Values from experiment

composition	unit cell (lab-measured)
Ce3ZrO8 (P42/nmc)	a = 3.78 Å, c = 5.344 Å
LiNbGeO5 (Pnma)	a = 7.75 Å, b = 6.713 Å, c = 7.522 Å
Sb2O4 (Pna21, powder, cervantite (orthorhombic), 300 K)	a = 5.444 Å, b = 4.809 Å, c = 11.769 Å
BaSn2 (P-3m1, 293 K)	a = 4.652 Å, c = 5.546 Å, 34.65 Å³ per atom
Ca2HN (Fd-3m, 293 K)	a = 10.138 Å, 16.28 Å³ per atom
Zn0.9966Sn0.0034O (P63mc, nanostructure)	a = 3.242 Å, c = 5.199 Å
H4C5SN (C2221, 120 K)	a = 6.52 Å, b = 8.663 Å, c = 17.359 Å, 11.14 Å³ per atom
ThTe (Pm-3m)	a = 3.827 Å
Zr2Ni2In (P42/mnm)	a = 7.151 Å, c = 6.635 Å
RbVBr3 (P63cm)	a = 12.746 Å, c = 6.248 Å, 29.30 Å³ per atom
KGaSb2 (Cmce)	a = 7.65 Å, b = 18.048 Å, c = 29.635 Å, 31.97 Å³ per atom
NaSr4B3N6 (Im-3m)	a = 7.568 Å, 15.48 Å³ per atom
BiC6O6F9 (P21/c, 173 K)	13.24 Å³ per atom
TlSb3F18 (P-3, 200 K)	a = 9.408 Å, c = 8.597 Å, 14.98 Å³ per atom
Bi2Te2.7Se0.3I0.006 (R-3m)	a = 4.36 Å, c = 30.358 Å
NaMo2P3O12 (R-3c)	a = 8.616 Å, c = 22.075 Å, 13.14 Å³ per atom
H10C5N2O (Cc, 200 K)	9.34 Å³ per atom
BaSe3 (P-421m)	a = 7.28 Å, c = 4.25 Å, 28.15 Å³ per atom
CdH12C4N2Cl2 (P21/c, 293 K)	10.08 Å³ per atom
KClO4 (F-43m)	a = 7.47 Å, 17.37 Å³ per atom
Al2Si2H4O9 (P1, powder, 1.5 K)	a = 5.154 Å
Pr3CoGe2 (Pnma, polycrystal, 2 K)	a = 11.896 Å, b = 4.283 Å, c = 11.317 Å
(NH4)2Ir0.55Os0.45Cl6 (Fm-3m, powder, cubic, 293 K)	a = 9.884 Å
In1.978Cu0.022O3 (R-3c, nanostructure)	a = 5.486 Å, c = 14.506 Å
Mn3Al2Si3O12 (Ia-3d, 348 K)	a = 11.621 Å, 9.81 Å³ per atom
ZnCl2 (P21/c)	25.10 Å³ per atom
CsV3Se2O12 (P63, 298 K)	a = 7.161 Å, c = 11.618 Å, 14.33 Å³ per atom
Zn2CuAs2O8 (P-1)	12.04 Å³ per atom
ErH9C5N2O8 (C2221, 290 K)	a = 6.655 Å, b = 18.355 Å, c = 8.435 Å, 10.30 Å³ per atom
ThAl (Cmcm)	b = 11.45 Å
MgSiO3 (Pbca, powder, 293 K)	a = 5.174 Å
La3Os2O10 (C2/m)	13.17 Å³ per atom